Experimental results

Sc2Ni7 (P63/mmc) | measured | melting point 1543 K
Re (P63/mmc) | measured | melting point 3459 K